Take the band gap of lithium triniobate to be about 3.71 eV.

LiIn(IO3)4 is a wide-gap material. Its band gap is about 4.27 eV.

The conduction band of lithium strontium hexafluoroaluminate lies around 10.4 eV above its valence band.

Consider Li0.02Mg0.99Zr0.99N2, which has a band gap of approximately 2.0 eV.

For lithium gallium disulfide (LiGaS2), the band gap is about 4.15 eV.

CsLi0.2W1.8O6 is a wide-gap material. Its band gap is 3.5 eV.